Measured properties

Measurements on H7C5NO3 (P21/c, 103 K) yield a unit cell of 9.14 Å³ per atom.
By experiment, one obtains for CH (C2/c, 90 K) a unit cell of 9.10 Å³ per atom.
Measurements on CH3N4ClO4 (P21/c, 200 K) yield a unit cell of 10.78 Å³ per atom.
By experiment, one obtains for InPS4 (I-4) a unit cell of a = 5.6 Å, c = 9.02 Å.
Measurements on TeO2 (P212121, 296 K) yield a unit cell of b = 4.881 Å.
Measurements on H5C6NO3 (P21/c, 200 K) yield a unit cell of 9.53 Å³ per atom.
By experiment, one obtains for Ag3SbS3 (R3c) a unit cell of a = 11.04 Å, c = 8.71 Å, 21.89 Å³ per atom.
By experiment, one obtains for Al(BMo)2 (Cmmm, powder) a unit cell of a = 3.08 Å, b = 11.57 Å, c = 3.149 Å.
Measurements on Cs7In3As6 (P-1) yield a unit cell of 38.79 Å³ per atom.
Measurements on ZrH14C2SO5F4 (P-1, 293 K) yield a unit cell of 9.93 Å³ per atom.
By experiment, one obtains for Co (Fm-3m, nanostructure) a unit cell of a = 3.539 Å.
Measurements on Nb2N0.86O0.14 (P-31m) yield a unit cell of a = 5.292 Å, c = 4.999 Å.